{"formula": "ZrO2 (P21/c, powder, 298 K): Pressure derivative of the bulk modulus, K0' = dK/dP at zero pressure, of monoclinic ZrO2 under hydrostatic compression at 298 K, from a Birch-Murnaghan fit with K0 = 159(3) GPa; negative means the crystal softens as pressure rises", "source": "experimental", "value [1]": -3.6}
{"formula": "Sb (R-3m, powder, 295 K): Positional parameter z of Sb at site 6c (0,0,z), hexagonal axes, under a hydrostatic pressure of 2.22 GPa; the value itself, with 0.25 the simple cubic limit", "source": "experimental", "value [1]": 0.2362}
{"formula": "Au (Fm-3m): Exponent c of Simon's equation, P = a[(Tm/T0)^c - 1], fitted to gold's melting curve measured from 0 to 70 kbar (uncertainty 0.1); c above 1 means that the melting point rises ever more slowly as pressure increases", "source": "experimental", "value [1]": 2.2}
{"formula": "CaCl2 (Pnnm): Mean spontaneous strain in the (001) plane, (e1 + e2)/2, of Pnnm CaCl2 relative to the tetragonal rutile structure (P42/mnm), from measurements extrapolated to 0 K (negative: Pnnm is smaller)", "source": "experimental", "value [1]": -0.006}